composition, source, value [1e-5 muB per formula unit]
"MnTe (P63/mmc): Remanent weak ferromagnetic moment along c at 2 K (approximate) of antiferromagnetic MnTe with about 2% excess Mn (Mn1.02Te0.98). The authors ascribe the weak ferromagnetism to defects and expect the excess Mn to sit in tetrahedral interstitial holes, though its site was not determined", measured, 7